Ti5Ge3 is a metal (Eg = 0 eV).

The accepted value for the bandgap of MgTi2(PO5)2 is 3.37 eV.

Pb2Ti4O9F2 (Eg = 3.0 eV) is a semiconductor.

MgTi2O5 (Eg = 3.6 eV) is a wide-gap material.

Cs2TiI2Br4 is known to have a bandgap of approximately 1.38 eV.

What is the bandgap of Ti2Nb? It has none, as it is a metal.